Laboratory data

| composition | unit cell, measured |
|---|---|
| Sn0.792In0.144Pd3.064 (Pm-3m) | a = 3.98 Å |
| BaMgF4 (Cmc21, 150 K) | a = 4.12 Å, b = 14.49 Å, c = 5.82 Å, 14.5 Å³ per atom |
| C2H5N4Cl (P21, 293 K) | 11.3 Å³ per atom |
| C6H5ClN2 (P-1, 123 K) | a = 6.62 Å, b = 7.66 Å, c = 8.35 Å |
| Na3Fe2S4 (Pnma) | a = 6.63 Å, b = 10.68 Å, c = 10.68 Å, 21.0 Å³ per atom |
| KEr2CuSe4 (Cmcm) | a = 4.06 Å, b = 13.75 Å, c = 14.15 Å, 24.7 Å³ per atom |
| Mg2Co12P7 (P-6) | a = 9.01 Å, c = 3.5 Å |
| Ba2Y2CuPtO8 (Pnma) | a = 13.21 Å, b = 5.68 Å, c = 10.32 Å, 13.8 Å³ per atom |
| SiO2 (Ibam) | a = 4.72 Å, b = 8.36 Å, c = 5.16 Å, 17.0 Å³ per atom |
| Cr3Ru (Im-3m) | a = 2.94 Å |
| Ca3Co1.5Ir0.5O6 (R-3c, 300 K) | a = 9.19 Å, c = 10.77 Å |
| Zn2H30C10N4Cl8O (C2/c, 293 K) | 11.2 Å³ per atom |
| Ta0.4Mo0.6B2 (P6/mmm) | a = 3.07 Å |
| MgGeO3 (R-3) | a = 4.94 Å, c = 13.74 Å, 9.7 Å³ per atom |
| Tb2Mo2Se2O13H2F2 (Pmn21, orthorhombic polar Pmn21, 293 K) | a = 7.06 Å, b = 9.08 Å, c = 8.98 Å |
| Li2CdPb (F-43m) | a = 6.84 Å, 20.0 Å³ per atom |